The accepted value for the band gap of Pb2BO3Br is approximately 3.33 eV. CdGa2O4 is a wide-gap material. Its band gap is approximately 3.5 eV. La5Cu6O4S7 is a semiconductor with a band gap of approximately 2.0 eV. It takes approximately 2.6 eV to lift an electron across the band gap of In2O3(ZnO)3. It takes 2.75 eV to lift an electron across the band gap of Bi2GaNbO7. For RbVO3, the band gap is 3.1 eV. The valence and conduction bands of SbNbO4 are separated by approximately 3.1 eV. It takes 2.96 eV to lift an electron across the band gap of Zn3V2TeO10. What is the band gap of Ti(SnO2)2? It is 1.5 eV. BeAl2O4 exhibits a band gap of 9.0 eV.